NpSn3 has no band gap: it is a metal.

The valence and conduction bands of Pb0.83Sn0.17Se are separated by about 0.11 eV.